Measured properties

compound, source, band gap [eV]
"SnS (Pnma, film, orthorhombic, optical absorption, 300 K)", experimental, 1.2
"GaN (P63mc, wurtzite)", experimental, 3.5
"Ga2O3 (C2/m, film, monoclinic beta, UV-visible transmission)", experimental, 5.0
"Si0.068Ge0.916Sn0.016 (Fd-3m, diamond-type random alloy, photoluminescence, 293 K)", experimental, 0.7
"Zn3N2 (Ia-3, film, cubic anti-bixbyite, optical transmittance and reflectance)", experimental, 1.2
"Li3SrMnN3 (R-3, powder, diffuse reflectance)", experimental, 1.1
"Ba2ThS6 (P42/nmc, optical measurement)", experimental, 2.5
"V4Cr2O13 (P21/c, film, UV-vis spectroscopy)", experimental, 2.5